Measured properties

Sr3GeO (Pnma) | measured | unit cell a = 7.15 Å, b = 10.1 Å, c = 7.13 Å
CsMnO4 (Pnma) | measured | unit cell a = 10.063 Å, b = 5.801 Å, c = 7.944 Å, 19.32 Å³ per atom
Ce33Fe13B18C34 (Im-3m, 150 K) | measured | unit cell a = 14.246 Å, 14.75 Å³ per atom
NiS1.32Se0.68 (Pa-3, pyrite, 298 K) | measured | unit cell a = 5.781 Å
Cu2H3C3Br2N3 (P63mc, 150 K) | measured | unit cell a = 14.247 Å, c = 6.415 Å, 14.46 Å³ per atom
TiCoSn (F-43m) | measured | unit cell a = 5.997 Å, 17.97 Å³ per atom
VRu (Pm-3m, polycrystal) | measured | unit cell a = 3.003 Å
LuFe2Ge2 (I4/mmm, ThCr2Si2-type tetragonal) | measured | unit cell a = 3.914 Å, c = 10.395 Å